Band gap
- SrCl2: 7.5 eV
- Sr2GeSe4: 2.0 eV
- SrFBiS2: 1.07 eV
- Sr2ZnO2Cl2: 3.66 eV
- Sr2InSbO6: 4.2 eV
- Sr2GaNbO6: 3.8 eV
- SrPb3: 0 eV
- SrSnO3: 4.16 eV
- SrIr2: 0 eV
- Li2SrTa2O7: 3.9 eV